It takes around 1.45 eV to lift an electron across the gap of Sr0.25Pb1.75GeSe4.

Consider Pb2Ge(SeO3)4, which has a gap of approximately 4.1 eV.